Table 1. Band gap of some solids
Material	Eg (eV)
BaHf0.54Zr0.46S3	1.94
SiSn₂S₄	2.0